Bandgap
- ThIr: 0 eV
- IrAsSb: 0.4 eV
- B2Ir3Th: 0 eV
- CaIrO3: 0.34 eV
- V3Ir: 0 eV
- IrAs2: 1.0 eV
- IrOsY: 0 eV
- IrP2: 1.1 eV
- LaIr5: 0 eV
- ErIr4B4: 0 eV